Values from experiment

Experiment gives EuCd2Sb2 (P-3m1, polycrystal, subtracted, 299 K) a thermal conductivity of 1.4 W/(m K).
Experiment gives Si3N4 (P63, in the basal plane, 300 K) a thermal conductivity of 69 W/(m K).
Experiments find that Al2O3 (R-3c, 300 K) has a thermal conductivity of 30 W/(m K).
Experiments find that Pb0.4Sn0.6Te0.4Se0.6 (Fm-3m, subtracted, 295 K) has a thermal conductivity of 0.5 W/(m K).
Experiments find that NaZnSb (P4/nmm, polycrystal, 100% dense, subtracted, 295 K) has a thermal conductivity of 1.5 W/(m K).
Experiments find that VO2 (P21/c, polycrystal, 99% dense, 295 K) has a thermal conductivity of 3.5 W/(m K).
Experiments find that CsAg2I3 (Pnma, polycrystal, 98% dense, 295 K) has a thermal conductivity of 0.15 W/(m K).
Experiments find that PbS0.6Se0.4 (Fm-3m, subtracted, 295 K) has a thermal conductivity of 1.13 W/(m K).
Experiment gives HfSiO4 (I41/amd, polycrystal, 97.6% dense, 303 K) a thermal conductivity of 13.3 W/(m K).
Experiments find that Li0.8Ag0.2InSe2 (Pna21, 295 K) has a thermal conductivity of 2.1 W/(m K).
Experiments find that NbAlO4 (C2/m, polycrystal, 90.6% dense, 298 K) has a thermal conductivity of 2 W/(m K).
Experiment gives Sb2Te3 (R-3m, subtracted, 300 K) a thermal conductivity of 2.4 W/(m K).